The band gap of Hf5Re24 is 0 eV, as it is metallic. Trihafnium tetranitride's band gap is 1.8 eV. HfNb is metallic, so its band gap is 0 eV. Hafnium triselenide is a semiconductor with a band gap of 1.02 eV.